With a band gap of 1.97 eV, Nb0.78Ta0.22CuO3 is a semiconductor. Cu3TaS4 has a 2.75 eV band gap. Ta2Si is metallic, so its band gap is 0 eV. TaSb2 has a band gap of 0 eV. It is a metal. Ba5Ta4O15's band gap is around 3.9 eV. Sr2ZnGe2OS6 is known to have a band gap of approximately 3.3 eV. With a band gap of around 5.8 eV, SrO is an insulator. It takes around 3.14 eV to lift an electron across the band gap of SrLa2Ti3O10. Eg(SrSiN2) = 4.2 eV. Sr2SnSe3F2 has a 2.24 eV band gap.